- Cl3KMn (Pnma, at low temperature): magnetic order (experimental) antiferromagnetic
- Be13Gd (Fm-3c, in a spiral that propagates along c, by neutron diffraction, at low temperature): magnetic order (experimental) antiferromagnetic
- FePt (P4/mmm): magnetic order (experimental) ferromagnetic
- TbCrO3 (Pnma, of the Cr moments, for Cr): magnetic order (experimental) antiferromagnetic
- Pr2NiMnO6 (P21/c, ceramic, monoclinic double perovskite): magnetic order (experimental) ferromagnetic
- EuMnBi2 (I4/mmm, tetragonal SrMnBi2-type, 300 K): magnetic order (experimental) antiferromagnetic
- CoC2(SN)2 (C2/m, at 1.5 K, by neutron diffraction, on a powder): magnetic order (experimental) antiferromagnetic
- CuS (Cmcm, down to 1.47 K, by nuclear quadrupole resonance, on a powder): magnetic order (experimental) none
- FeS2 (Pnnm, down to 4 K, by magnetic susceptibility, on a natural single crystal): magnetic order (experimental) none
- HoInPd (P-62m, by neutron diffraction, at low temperature): magnetic order (experimental) ferromagnetic
- DyNiSn (Pnma, of the Dy moments, in an incommensurate, squared-up pattern, at 1.5 K, by neutron diffraction, on a single crystal, for Dy): magnetic order (experimental) antiferromagnetic
- Bi2Ru2O7 (Fd-3m, down to 5 K, by magnetic susceptibility, on a polycrystal): magnetic order (experimental) none
- Nd4Sb3 (I-43d, with canted moments, at 2 K, by magnetisation measurements, on a polycrystal): magnetic order (experimental) ferromagnetic
- TmAgGe (P-62m, hexagonal ZrNiAl type (ordered Fe2P)): magnetic order (experimental) antiferromagnetic
- BaO12Ru6 (P4/n, down to 2 K, by magnetometry, on single crystals): magnetic order (experimental) none
- Ge2HoNi2 (I4/mmm, of the Ho moments, in a spiral pattern, for Ho): magnetic order (experimental) antiferromagnetic
- Y3Fe5O12 (Ia-3d, at 10 to 300 K, by inelastic polarised neutron scattering, on a single crystal): magnetic order (experimental) ferrimagnetic
- RbMnF4 (P21/c, down to 1.5 K, by neutron diffraction, on a powder): magnetic order (experimental) antiferromagnetic
- Ba3Ir2MgO9 (P63/mmc): magnetic order (experimental) none
- Sc2MnSe4 (Fd-3m, helical, with k = (3/4, 3/4, 0), at 1.25 K, by neutron diffraction, on a powder): magnetic order (experimental) antiferromagnetic
- GdCo2Zn20 (Fd-3m, cubic CeCr2Al20 type): magnetic order (experimental) antiferromagnetic
- GdInPd (P-62m, by magnetisation measurements, at low temperature): magnetic order (experimental) ferromagnetic
- Ce2Cu2In (P4/mbm, down to 1.7 K, from the magnetic susceptibility, on a polycrystal): magnetic order (experimental) antiferromagnetic
- CeZn2 (Imma, in ferromagnetic sheets stacked antiferromagnetically, at 4.2 K, by neutron diffraction): magnetic order (experimental) antiferromagnetic